Table 1. Band gap of some solids
Material	$E_g$ (eV)
Ga0.995B0.005Se	1.96
BaCu2Ge0.3Sn0.7Se4	1.57
YSeBO₂	3.45
AgAsSe₂	0.9